{"formula": "C7H5BrO3 (P-1, 173 K)", "source": "measured", "unit cell": "11.01 Å³ per atom"}